Task: give the experimental result for CdAu3 (P4/mmm).
Answer: unit cell a = 4.111 Å, c = 4.133 Å, 17.46 Å³ per atom